Cs2Hg6S7 is a semiconductor whose band gap is about 1.63 eV.

The valence and conduction bands of HfS1.2Se0.8 are separated by 1.66 eV.

For hafnium trialuminide, the band gap is zero.

For HfRe2, the band gap is zero.